Laboratory data

- GdZn (Pm-3m, from a Curie–Weiss fit, on a polycrystal): effective paramagnetic moment (measured) 7.8 μB
- CeFeGe3 (I4mm, on a polycrystal): effective paramagnetic moment (measured) 2.55 μB
- TmAgGe (P-62m, fitted above about 100 K, from the magnetic susceptibility, on a single crystal): effective paramagnetic moment (measured) 7.9 μB
- Yb2Ni12P7 (P-6, along c, fitted above 150 K, from a modified Curie–Weiss fit, on a single crystal): effective paramagnetic moment (measured) 4.89 μB
- DyTaO4 (C2/c): effective paramagnetic moment (measured) 10.71 μB
- ErAl3 (R-3m, in the basal plane, fitted above 100 K, from a Curie–Weiss fit, on a single crystal): effective paramagnetic moment (measured) 9.79 μB
- Nd3BWO9 (P63, along c, fitted from 200 to 300 K, from a Curie–Weiss fit, on a single crystal): effective paramagnetic moment (measured) 3.77 μB
- DyPdBi (F-43m, at high temperatures, from a Curie–Weiss fit, on a single crystal): effective paramagnetic moment (measured) 10.58 μB
- CeIrAl4Si2 (P4/mmm, along c, from the magnetic susceptibility, on a single crystal): effective paramagnetic moment (measured) 2.43 μB